For Ca2Os2O7, $E_g$ = 0.24 eV. Ca3SiO is a semiconductor. Its band gap is about 0.87 eV.